Take the band gap of EuTe to be approximately 2.0 eV.

What is the band gap of EuIr4In2Ge4? It is about 0.26 eV.

E_g(Ba0.999Eu0.001ClI) = 6.26 eV.

Eu3In2P4 has a 0.5 eV band gap.

Eu(CdSb)2 has a 0.52 eV band gap.

For EuCu5, the band gap is zero.

EuNi2P4 has no band gap: it is a metal.

Another example is EuErCuSe3, with a band gap of 1.79 eV.

For EuMn2P2, the band gap is 0.68 eV.

EuZn2Sb2 exhibits a band gap of 0.45 eV.